Band-gap energy
- bismuth tellurobromide (BiTeBr): 0.62 eV
- bismuth selenide (Bi2Se3): 0.27 eV
- AgSb0.3Bi2.7S5: 0.6 eV
- bismuth(III) oxychloride: 3.22 eV
- lithium bismuthide: 0.7 eV
- BiGdO3: 2.25 eV